SrCo2Al9 has no bandgap: it is a metal. Co2MnGe has a bandgap of 0 eV. It is a metal. What is the bandgap of CoLa3? It has none, as it is a metal. Co4Sc5Si10 is metallic, so its bandgap is 0 eV. Sc3CoC4 is a metal, with no bandgap. Bi1.5Sb0.5YO4Cl exhibits a bandgap of around 2.1 eV. Take the bandgap of TiOCl to be 1.8 eV. SrCl2 has a bandgap of 7.5 eV. The bandgap of WO2Cl2 (2.8 eV) is narrower than that of Gd3WO6Cl3 (3.65 eV).